Reported measurements

- Li1.36Ni0.79N (P6/mmm): unit cell (measured) a = 3.77 Å, c = 3.53 Å
- HfGeSe (P4/nmm): unit cell (measured) a = 3.69 Å, c = 8.2 Å, 18.6 Å³ per atom
- SiO2 (C2/m, 240 K): unit cell (measured) 19.5 Å³ per atom
- KC2O2N5H2 (P21/c, 293 K): unit cell (measured) 12.6 Å³ per atom
- EuIn4Au (Cmcm, 296 K): unit cell (measured) a = 4.61 Å, b = 17.05 Å, c = 7.55 Å, 24.7 Å³ per atom
- Na2MnH4(SeO5)2 (P21/c): unit cell (measured) a = 5.92 Å, b = 13.32 Å, c = 5.7 Å
- Hg3AsBrO4 (P213): unit cell (measured) a = 8.46 Å, 16.8 Å³ per atom
- SrV2P2O10 (Fdd2, powder, face-centered orthorhombic): unit cell (measured) a = 12.01 Å, b = 15.92 Å, c = 7.21 Å
- C9H9NO4 (Pna21, 120 K): unit cell (measured) a = 13.55 Å, b = 5.02 Å, c = 12.94 Å
- B4Rh5 (P63/mmc): unit cell (measured) a = 3.31 Å, c = 20.39 Å, 10.7 Å³ per atom
- NaBF4 (Cmcm, powder, 293 K): unit cell (measured) a = 6.84 Å, b = 6.27 Å, c = 6.79 Å
- Sr2Fe0.25Ni0.75Te0.91O6 (C2/m, 295 K): unit cell (measured) b = 5.6 Å